TiOsP has a band gap of 0 eV. It is a metal. Ti0.625Mo0.375 is a metal, with no band gap. MgTiO3 is a wide-gap material with a band gap of approximately 3.7 eV. TiAs has a band gap of 0 eV. It is a metal. Take the band gap of Ti0.875V0.125O2 to be 2.59 eV. Take the band gap of Fe2TiO5 to be approximately 2.2 eV.